The energy gap is 2.22 eV for Ba2ZnCu2(SeO)2, 4.9 eV for BaYSi4N7, 2.22 eV for BaGa2GeSe6, 3.8 eV for Ba5Nb4O15, 0 eV for BaSbPt, 1.88 eV for BaHf0.45Zr0.55S3, 0.35 eV for BaGa2Sb2, 4.43 eV for Ba2Si5N8, 1.36 eV for Ba2YInTe5 and 1.57 eV for BaCu2Ge0.3Sn0.7Se4.